NaBi3O4Cl2 (Eg = 3.04 eV) is a wide-gap material.

Bismuth disulfide has a wider band gap (1.1 eV) than Pb7Bi4Se13 (0.29 eV).

NbBe2 is metallic, so its band gap is 0 eV.